Reported measurements

By experiment, one obtains for Ba3Yb4O9 (R3) a unit cell of a = 6.04 Å, c = 24.86 Å, 16.4 Å³ per atom.

By experiment, one obtains for C4H6Cl2N2OV (P-1, 120 K) a unit cell of 13.8 Å³ per atom.